Another example is Li0.1Zn0.9Ge1.1Ga0.9N3, with a band gap of 3.1 eV.

Another example is Cu2ZnSn0.5Ge0.5S4, with a band gap of 1.94 eV.

V5Ge3 has no band gap: it is a metal.

Li2GeTeO6 (E_g = 4.65 eV) is a wide-gap material.

SrPtGe3 has no band gap: it is a metal.

Zn0.9Ge0.9Ga0.2N2's band gap is 3.05 eV.

LiPd2Ge has no band gap: it is a metal.

Take the band gap of Ge30P16Te8 to be approximately 0.62 eV.

Cr2GeC has no band gap: it is a metal.

Hg2GeTe4 is characterized by a band gap of approximately 0.4 eV.